It takes approximately 2.2 eV to lift an electron across the bandgap of iron sesquioxide.

LaFe0.5Mo0.5O3 is known to have a bandgap of about 2.03 eV.

Bi3Fe is a metallic conductor, and has no bandgap.

Eg(ferric oxychloride) = 1.9 eV.

Ca2FeOsO6 (Eg = 1.2 eV) is a semiconductor.

For PrFeO3, Eg = 1.99 eV.